RhY₃
Band gap: 0 eV

Sc₆RhTe₂
Band gap: 0 eV

Ca₃Ge₁₃Rh₄
Band gap: 0 eV

Rh₃Th₇
Band gap: 0 eV

Rh₂S₃
Band gap: 0.8 eV

RhSn₂
Band gap: 0 eV

RhAsS
Band gap: 1.2 eV

RhSeCl
Band gap: 1.4 eV

NbRh
Band gap: 0 eV

RhTe₂
Band gap: 0 eV